AsI3(S8)3 (Eg = 2.31 eV) is a semiconductor. In0.821Ga0.179As (Eg = 0.54 eV) is a semiconductor.